Some typical values of the gap are 4.1 eV for RbPbCO3F, 5.05 eV for Ca2SnO4, 3.34 eV for Ba1.25Sr0.75ZnWO6 and 3.5 eV for CsZr0.5W1.5O6.